formula, source, direction of the moments
"Lu(Fe2Ge)2 (P42/mnm, in a canted arrangement, by neutron diffraction)", experimental, in the basal plane
"AsN2U2 (P-3m1, at 4 K, by neutron diffraction)", experimental, along c